## BaTiO3 (R3m): Ferroelectric Curie temperature (tetragonal to cubic) of BaTiO3 with 5% of Ti replaced by Hf; lowered from 385 K in the undoped ceramic
Measured results
value: 380 K

## GaAgTe2 (I-42d): Lower bound on the Ag/Ga order-disorder (chalcopyrite to zinc blende) temperature of AgGaTe2: the crystal is observed to keep its chalcopyrite cation order until it melts, and this value is the melting point, not a disordering transition
Measured results
value: 993 K

## MnRh (Pm-3m, film, 20 nm, (001) face): Néel temperature (paramagnetic to antiferromagnetic on cooling) of a 20 nm thick, strained, capped (001) MnRh film on MgO; about 20 K below the 170 K quoted for bulk MnRh
Measured results
value: 150 K

## Li2TiO3 (C2/c, powder): Approximate Li/Ti cation order-disorder temperature of Li2TiO3: the layered, cation-ordered monoclinic (beta, C2/c) phase is stable below it and the cation-disordered cubic rock-salt (gamma) phase above it
Measured results
value: 1410 K

## AlCr4CuS8 (F-43m, polycrystal): Rise of the antiferromagnetic ordering (Néel) temperature under 600 MPa of hydrostatic pressure, TN(600 MPa) minus TN(ambient), where TN(ambient) is 20 K
Measured results
value: 3.2 K

## Ti2CuS4 (Fd-3m): Spin-glass freezing temperature of spinel CuCr0.9Ti1.1S4 (45% of the Ti in CuTi2S4 replaced by Cr)
Measured results
value: 6.2 K

## Cr2CdO4 (Fd-3m): Magnitude of the Curie-Weiss temperature of cubic, paramagnetic CdCr2O4; the Cr-Cr coupling is antiferromagnetic (theta is negative in chi = C/(T - theta)), so parallel Cr spins are disfavoured
Measured results
value: 88.97 K

## Na3Co2SbO6 (C2/m, polycrystal): Néel temperature (onset of antiferromagnetic order on cooling) of a polycrystalline sample, from the cusp in the susceptibility
Measured results
value: 7.8 K

## Nb3Ge (Pm-3n, film): Superconducting transition temperature (the value itself, not a shift) of A15 Nb3Ge films with 25% of the Ge replaced by Ga, Nb3Ge0.75Ga0.25; the highest reached as growth conditions were varied, Tc rising as the lattice parameter fell
Measured results
value: 18 K

## Mn3PdN (Pm-3m, powder): Néel temperature: first-order transition from the paramagnetic state to antiferromagnetic order on cooling, with an abrupt structural change
Measured results
value: 285 K

## Al2CuO4 (Fd-3m, powder): Spin-glass transition temperature (zero-frequency limit of the ac susceptibility peak) with 80% of the Al in CuAl2O4 replaced by Ga, up from 1.82 K with none
Measured results
value: 2.52 K

## SrFeO3 (Pm-3m): Neel temperature of undoped SrFeO3 (helical antiferromagnet, propagation along <111>), the La-free end of the Sr1-yLayFeO3 series
Measured results
value: 134 K

## VCoSb (F-43m): Curie temperature of VCoSb, below which it orders as a weak itinerant ferromagnet
Measured results
value: 45 K

## SnSe (Cmcm): Temperature of the structural transition of SnSe from Pnma (stable below) to Cmcm (stable above), from the lambda-shaped heat-capacity peak; nearly continuous, with about 4 K of hysteresis (uncertainty 4 K)
Measured results
value: 795 K

## Sr(CoAs)2 (I4/mmm): Néel temperature of incommensurate helical antiferromagnetic order (ferromagnetic layers whose in-plane moments rotate along c) with 6% of Co replaced by Ni
Measured results
value: 20 K

## TbAl2 (Fd-3m, polycrystal): Temperature of the peak in magnetic entropy change (field changes up to 2 T), which the authors identify with the magnetic transition from coherent spin glass to paramagnet, in Tb0.35Y0.65Al2 (65% of the Tb replaced by Y); it falls as Y is added
Measured results
value: 16 K